Experimental results

| composition | melting point [K], lab-measured |
|---|---|
| C5H5N3O (Pc) | 462 |
| BiF5 (I4/m) | 425 |
| C6H12N4O8Si (P-1) | 373 |
| Eu2B2O5 (P21/c) | 1270 |